Ag8SnSe6 (Pmn21, 298 K) by measurement -> standard entropy 695.5 J/(mol K)
Se (P3221, 298.15 K) by measurement -> standard entropy 42.09 J/(mol K)
Fe2O3 (R-3c, 298.15 K) by measurement -> standard entropy 87.4 J/(mol K)
Pu2O3 (P-3m1, 298.15 K) by measurement -> standard entropy 163 J/(mol K)
BaH4(ClO)2 (P21/c, 295 K) by measurement -> standard entropy 203 J/(mol K)
Mg2SiO4 (Fd-3m, 298 K) by measurement -> standard entropy 82.67 J/(mol K)
CuF2 (P21/c, 298.15 K) by measurement -> standard entropy 77.43 J/(mol K)
TiO2 (P42/mnm, polycrystal, 298.15 K) by measurement -> standard entropy 50.1 J/(mol K)
Ag3AsSe3 (R3c, give or take 1.1, at 298 K, from electromotive force measurements) by measurement -> standard entropy 311 J/(mol K)
CaCl2 (Pnnm, 298.15 K) by measurement -> standard entropy 108.4 J/(mol K)
CaMg(CO3)2 (R-3, 298.15 K) by measurement -> standard entropy 155.2 J/(mol K)
Cu (Fm-3m, 298.15 K) by measurement -> standard entropy 33.2 J/(mol K)
Eu(HO)3 (P63/m, 298.15 K) by measurement -> standard entropy 119.9 J/(mol K)
CuS (P63/mmc, 298.15 K) by measurement -> standard entropy 66.5 J/(mol K)
Nb (Im-3m, 298.15 K) by measurement -> standard entropy 36.4 J/(mol K)
K (Im-3m, 298.15 K) by measurement -> standard entropy 64.7 J/(mol K)
Ca3Cr2(SiO4)3 (Ia-3d, 298.15 K) by measurement -> standard entropy 320.8 J/(mol K)
Ge2Bi2Te5 (P-3m1, polycrystal, 298 K) by measurement -> standard entropy 453.5 J/(mol K)
S (Fddd, 298.15 K) by measurement -> standard entropy 32.05 J/(mol K)
AuSe (C2/m, powder, 298.15 K) by measurement -> standard entropy 75.48 J/(mol K)
CrAs (Pnma, 298.15 K) by measurement -> standard entropy 64.44 J/(mol K)
WSi2.06 (I4/mmm, 298.15 K) by measurement -> standard entropy 68.42 J/(mol K)
CaSiO3 (C2/c, 298.15 K) by measurement -> standard entropy 87.2 J/(mol K)
AuSb2 (Pa-3, 298.15 K) by measurement -> standard entropy 133.4 J/(mol K)
Ag9TlTe5 (R-3c, 298 K) by measurement -> standard entropy 800.2 J/(mol K)
LuF3 (Pnma, 298.15 K) by measurement -> standard entropy 94.84 J/(mol K)
PbO (Pbcm, 298.15 K) by measurement -> standard entropy 68.7 J/(mol K)
Ni (Fm-3m, 298.15 K) by measurement -> standard entropy 29.9 J/(mol K)
Sb2Te2.7S0.3 (R-3m, 298 K) by measurement -> standard entropy 243.8 J/(mol K)
Pt (Fm-3m, 298.15 K) by measurement -> standard entropy 41.6 J/(mol K)
KF (Fm-3m, 298.15 K) by measurement -> standard entropy 66.6 J/(mol K)